| Crystal | Eg (eV) |
|---|---|
| Mg2SiO4 | 8.7 |
| Cu6Si6O24H12 | 3.8 |
| Na2Nb4O11 | 3.6 |
| SrNbO2N | 1.8 |
| NaSc(SeO3)2 | 5.5 |
| Cu2PHO5 | 3.2 |
| Ca2Ge7O16 | 5.5 |
| CaLa4Ti4O15 | 3.79 |
| GaInO3 | 3.3 |
| BiOIO3 | 3.2 |